Some typical values of the bandgap are 1.6 eV for BaGe7P12, 3.58 eV for Ba0.75Sr1.25ZnWO6, 0.95 eV for Ba2FeSbS5 and 2.08 eV for Ba3Ge2O4Te3.